For DyMo6Se8, the band gap is zero.

CsAgPSe3 is known to have a band gap of 2.55 eV.

Diantimony triselenide (Sb2Se3) is a semiconductor with a band gap of 1.2 eV.

It takes 1.6 eV to lift an electron across the band gap of dineodymium triselenide (Nd2Se3).

How wide is the band gap in Tl2Hg3Se4? It's around 1.57 eV.

The valence and conduction bands of Cu2BaSnSe4 are separated by 1.72 eV.

Take the band gap of CuIn5Se8 to be about 1.32 eV.

For Ba3Sc2Ag2Se2O5, Eg = 2.58 eV.

The valence and conduction bands of ZnCdSe2 are separated by 2.1 eV.

The band gap of EuCu2SnSe4 is approximately 1.55 eV.